UGa₂ has a bandgap of 0 eV. It is a metal.

In0.7Ga0.3As is a semiconductor with a bandgap of approximately 0.58 eV.

Ga0.878In0.122As0.113Sb0.887 exhibits a bandgap of around 0.58 eV.

The conduction band of Li0.9Zn0.1Ge1.9Ga0.1N3 lies around 3.72 eV above its valence band.

Cu0.635Ga0.62Ge0.375S2 possesses a bandgap of 2.29 eV.

CuGa0.95In0.05S2's bandgap is approximately 2.41 eV.

It takes about 3.75 eV to lift an electron across the bandgap of BaGa₂SiS₆.

The conduction band of HgGa₂S₄ lies around 2.84 eV above its valence band.

The accepted value for the bandgap of GaP0.2As0.8 is 1.65 eV.

Take the bandgap of Cu0.11Li0.89GaO2 to be 3.0 eV.